Niobium digermanide has no band gap: it is a metal. For niobium germanium carbide (Nb2GeC), the band gap is zero. What is the band gap of LaIrGe3? It has none, as it is a metal. La5Ge3 has no band gap: it is a metal. With a band gap of about 1.43 eV, Cu2GeS1.8Se1.2 is a semiconductor. The band gap of SrPtGe3 is 0 eV, as it is metallic. Eu2MnGe2S6O's band gap is 2.34 eV. Magnesium germanide exhibits a band gap of 0.54 eV. Molybdenum digermanide is a metal ($E_g$ = 0 eV). Rb4GeP4Se12 has a 2.0 eV band gap.